LaOCuSe is a semiconductor with a band gap of about 2.8 eV. How wide is the band gap in RbCuZrSe3? It's 0.95 eV. CuSnCrS4 is a semiconductor with a band gap of 0.9 eV. The band gap of CuV2S4 is 0 eV, as it is metallic. $E_g$(Ba3In2O5Cu2S0.5Se1.5) = 1.44 eV. The band gap of Cu3Pd is 0 eV, as it is metallic. CuCrO2 has a wider band gap (3.2 eV) than Cu2.06Zn1.02Ge0.57Si0.41Se4 (1.54 eV). Another example is CuInS2, with a band gap of 1.53 eV. Cu2SrGeS4's band gap is approximately 2.8 eV.